| Compound | E_g (eV) |
|---|---|
| LaHfO₂N | 3.35 |
| AgLa₃GeS₇ | 2.5 |
| RbLaTa₂O₇ | 3.88 |
| LaMgZn₂ | 0 |
| LaCrSb₃ | 0 |
| LaF₃ | 9.7 |